Measured properties

composition, source, unit cell
"Cs2KEuCl6 (Fm-3m, powder)", experimental, a = 11.16 Å
"CrSi2 (P6222, polycrystal, 97% dense)", experimental, "a = 4.43 Å, c = 6.36 Å"